## GdRh2Si2 (I4/mmm, tetragonal ThCr2Si2 type)
Measured results
magnetic order: antiferromagnetic